The band gap in MnV₂O₆ amounts to 1.31 eV.

MnAl₆ is a metallic conductor, and has no band gap.

For MnSb₂Se₄, Eg = 0.31 eV.

MnP₄ (C2/c) is a narrow-gap material. Its band gap is around 0.28 eV.

Cu₂MnGeS₄ is characterized by a band gap of approximately 2.21 eV.

Mn₁₅Si₂₆ is characterized by a band gap of about 0.7 eV.

With a band gap of 3.6 eV, MnO is a wide-gap material.

The valence and conduction bands of MnO₂ (β) are separated by around 0.26 eV.

PrMnO₃ is a semiconductor whose band gap is 1.0 eV.

The band gap of Mn₃Pt is 0 eV, as it is metallic.